| Material | $E_g$ (eV) |
|---|---|
| Ag4Ge | 0 |
| AgAsSe2 | 0.9 |
| silver antimony sulfide | 1.72 |
| metallic silver (Ag) | 0 |